copper(I) chloride
Band gap: 3.4 eV

BaCu2S2
Band gap: 2.3 eV

Cu3GdS3
Band gap: 1.62 eV

Cu2CdSiS4
Band gap: 2.45 eV

BaCuSeF
Band gap: 3.0 eV

CuTe2I
Band gap: 1.2 eV

Ba3In2Cu2S2O5
Band gap: 1.77 eV

Ba3Sc2Cu2Se2O5
Band gap: 3.09 eV

copper cadmium tin selenide
Band gap: 0.94 eV

Cu0.2Ag0.8InTe2
Band gap: 0.93 eV